| Material | $E_g$ (eV) |
|---|---|
| Cs₅P₅Se₁₂ | 2.17 |
| SrPt₃P | 0 |
| EuNi₂P₄ | 0 |
| NaSnP | 0.95 |
| RhP | 0 |
| Cs₂FeP₂Se₆ | 2.02 |
| UFe₄P₁₂ | 0.05 |
| KBiP₂S₆ | 2.3 |
| GaAs0.4P0.6 | 2.1 |
| Rb₆(PS₅)(P₂S₁₀) | 2.3 |